| Compound | E_g (eV) |
|---|---|
| antimony trifluoride | 4.3 |
| K2SbF2Cl3 | 4.01 |
| Sn2SbSe2I3 | 1.22 |
| Eu(CdSb)2 | 0.52 |
| SbTa3 | 0 |
| YbFe4Sb12 | 0 |